Cs3ZnI5 is characterized by a band gap of 4.33 eV.

CsCl is an insulator. Its band gap is around 8.3 eV.

CsSnBr0.99Cl2.01 has a band gap of around 2.42 eV.

Consider Cs3Sb2Cl9, which has a band gap of around 3.0 eV.

CsTaN2's band gap is about 2.2 eV.

CsBiC4 is a metal, with no band gap.